Table 6. Band gap of some solids
Material	Eg (eV)
LaRu4As12	0
FeAsSe	0.6
EuAuAs	0
cadmium diarsenide (CdAs2)	1.0